Reported measurements

- Eu2MnGe2S6O (P-421m, powder): unit cell (measured) a = 9.487 Å, c = 6.179 Å
- LaNb2FeClO7 (P4/mmm, powder): unit cell (measured) a = 3.879 Å, c = 11.861 Å
- LuB4Rh4 (Ccce): unit cell (measured) a = 7.41 Å, b = 22.26 Å, c = 7.44 Å, 11.36 Å³ per atom
- NaCeO2 (I41/amd, powder, 1.5 K): unit cell (measured) a = 4.779 Å
- C6H9O2N2Cl (P-1): unit cell (measured) 9.52 Å³ per atom
- NbCl5 (C2/m): unit cell (measured) 26.79 Å³ per atom
- C5H9O2N (P212121): unit cell (measured) a = 5.2 Å, b = 9.02 Å, c = 11.55 Å, 7.97 Å³ per atom
- NpSeO5 (P21/m, 296 K): unit cell (measured) 15.07 Å³ per atom
- NaErPO4F (C2/m): unit cell (measured) 11.95 Å³ per atom
- Ti5Al2C3 (R-3m, powder): unit cell (measured) a = 3.064 Å, c = 48.23 Å
- ZrSiO4 (I41/amd): unit cell (measured) a = 6.621 Å, c = 5.988 Å, 10.94 Å³ per atom
- GaMo4Se8 (F-43m, 300 K): unit cell (measured) a = 10.178 Å, 20.28 Å³ per atom